Some typical values of the band gap are 1.79 eV for EuErCuSe3 and 1.59 eV for KCeSe4.